Some typical values of the band-gap energy are 1.29 eV for Ca3Mn2O7, 1.0 eV for CaB6, 0.64 eV for Ca5In2Sb6, 1.2 eV for Ca2FeOsO6, 0.43 eV for Ca5Ga2Sb6, 6.97 eV for Ba2Ca(BO2)6, 0.9 eV for Ca2Sn, 2.83 eV for Cd0.5Ca0.5O, 0.45 eV for CdSb and 0.55 eV for Cd3P2.